Energy gap
- Cs3(Sb0.43Bi0.57)2Br9: 2.11 eV
- trirubidium antimonide: 1.0 eV